UAsSe
Bandgap: 0 eV

zinc tin diarsenide
Bandgap: 0.7 eV

In3As1.989P1.011
Bandgap: 0.7 eV

RuAsS
Bandgap: 1.2 eV

As0.72P0.28
Bandgap: 0.17 eV

K3Ta2AsS11
Bandgap: 2.21 eV

IrAsSb
Bandgap: 0.4 eV

cadmium tin diarsenide (CdSnAs2)
Bandgap: 0.26 eV

As3Pd5
Bandgap: 0 eV

GaAs0.2Sb0.8
Bandgap: 0.68 eV